Ag0.5Ga0.5Ge0.5Se2
Band gap: 1.86 eV

dimagnesium germanide
Band gap: 0.54 eV

silver metagermanate (Ag2GeO3)
Band gap: 1.8 eV

cobalt orthogermanate
Band gap: 3.16 eV

Sr1.31Pb0.69GeSe4
Band gap: 1.65 eV

Mg0.375Mn0.625GeN2
Band gap: 2.7 eV